Take the band gap of K2Ag2SnSe4 to be around 1.8 eV. Sn3Se5S is a semiconductor whose band gap is 1.41 eV.